Pb0.9Cd0.1I2's band gap is 2.4 eV. The conduction band of Mn0.5Cd0.5S lies 2.24 eV above its valence band.